Cr5Si3
Band gap: 0 eV

NiSi
Band gap: 0 eV

LaPtSi
Band gap: 0 eV

Pd2Si
Band gap: 0 eV